What is the band gap of HfZr2? It has none, as it is a metal. For Zr5Sb3, the band gap is zero. Re2Zr is a metal, with no band gap. Zr has no band gap: it is a metal. What is the band gap of NaZrCuSe3? It is about 1.0 eV. For Fe0.17ZrSe2, Eg = 0.43 eV.